Values from experiment

Task: give the experimental result for NdScO3 (Pnma).
Answer: elastic constant C55 81.2 GPa

Q: What elastic constant C55 has been measured for Al2SiO5 (Pnnm)?
A: 87.8 GPa.

Q: What elastic constant C55 has been measured for Al2Si(O2F)2 (Pnma)?
A: 130.3 GPa.

Task: give the experimental result for SrCO3 (Pnma).
Answer: elastic constant C55 28 GPa